How wide is the gap in Bi2Te1.584S1.416? It's 0.2 eV.

For Tl2SnS3, $E_g$ = 1.44 eV.